Table 4. Band gap of some solids
Material	$E_g$ (eV)
Sr2CaWO6	3.6
SrCl2	7.5
SrIrO3	0
Sr0.25Pb1.75GeSe4	1.45